By experiment, one obtains for CeP (Fm-3m, for Ce) an ordered moment of 0.81 μB. Measurements on La3OsO7 (Cmcm, powder, orthorhombic ordered defect-fluorite variant, for Os) yield an ordered moment of 1.7 μB. Measurements on Ba2Mn3Sb2O2 (I4/mmm, the larger of the two Mn sites' moments, at 6 K, by neutron diffraction, on a single crystal, for Mn) yield an ordered moment of 3.62 μB. Measurements on U2Ni2Sn (P4/mbm, for U, 5 K) yield an ordered moment of 0.87 μB. By experiment, one obtains for LaV0.04Cr0.96Ge3 (P63/mmc, hexagonal perovskite type, for Cr, 2 K) an ordered moment of 0.91 μB. Measurements on CuMnO2 (C2/m, roughly, at 4 K, by neutron diffraction, on a powder, for Mn) yield an ordered moment of 3.03 μB. By experiment, one obtains for BaFe2Se4 (I4/m, powder, for Fe, 2 K) an ordered moment of 2.09 μB. Measurements on MnSi (P213, film, 0.2626 nm, (111) face, for Mn, 2 K) yield an ordered moment of 0.35 μB.